compound & method & lanthanide valence \\
\hline
EuIr2Si2 (I4/mmm, at a low temperature, by x-ray absorption spectroscopy, on a single crystal) & experiment & 2.83 \\
YbRh2Si2 (I4/mmm, roughly, at 300 K, by resonant inelastic x-ray scattering) & experiment & 2.9 \\
CeMo2Si2C (P4/mmm, at 300 K, by x-ray absorption spectroscopy, on a polycrystal) & experiment & 3.11 \\
EuNiGe3 (I4mm, roughly, at 30 K, by hard x-ray photoemission, on a single crystal) & experiment & 2.1 \\
EuPd2Si2 (I4/mmm, roughly, below 150 K) & experiment & 2.8 \\